The conduction band of NaZrCuSe3 lies around 1.0 eV above its valence band.

Na3Sn2ClF6 exhibits a band gap of 3.88 eV.